With a band gap of 4.4 eV, CaTa4O11 is a wide-gap material.

Consider RbTaGeS5, which has a band gap of approximately 1.92 eV.